{"formula": "C5H10N2S2 (C2/c, 120 K)", "source": "measured", "unit cell": "a = 10.32 Å, b = 8.88 Å, c = 7.56 Å"}